Values from experiment

When TiO2 (Pbca, at 589 nm, middle principal value) is measured, the refractive index is 2.59.
Researchers measured PbFCl (P4/nmm, at 589 nm, along c) and found that its refractive index is 2.006.
Researchers measured AgGaTe2 (I-42d) and found that its refractive index is 3.
Researchers measured GaAs (F-43m, at 1127 nm, 295 K) and found that its refractive index is 3.455.
When KSCN (Pbcm, powder, at 589 nm, middle principal value) is measured, the refractive index is 1.665.
When K0.94Na0.06FeS2O8 (C2/m, at 589 nm, least principal value) is measured, the refractive index is 1.593.
Researchers measured Hf0.8Y0.2O1.9 (Fm-3m, film, 84 nm) and found that its refractive index is 2.07.
When ZnSb (Pbca, along c) is measured, the refractive index is 4.3.